ZnSb (Pbca, 300 K) | measured | elastic constant C22 103 GPa
Al2SiO5 (Pnnm) | measured | elastic constant C22 289 GPa
Mg2SiO4 (Imma) | measured | elastic constant C22 383 GPa